What is the energy gap of CuIn5Te8? It is approximately 0.94 eV. Another example is Li2TeS3, with an energy gap of approximately 1.95 eV. For Cd0.9482Zn0.0518Te, the energy gap is 1.54 eV. Ta3Pd3Te14 has no energy gap: it is a metal.